It takes 1.27 eV to lift an electron across the band gap of Cu2ZnSnS1.84Se2.16.

What is the band gap of TaCuS₃? It is about 1.24 eV.